Cesium copper tribromide is a semiconductor with a bandgap of 1.8 eV.

For Re6S8Br2, the bandgap is 1.7 eV.

The valence and conduction bands of CsPbBr2.1Cl0.9 are separated by 2.47 eV.

What is the bandgap of Mo6S6Br2? It has none, as it is a metal.

Another example is CsPbBr0.3Cl2.7, with a bandgap of around 2.86 eV.

CsSnBrCl2 is characterized by a bandgap of around 2.42 eV.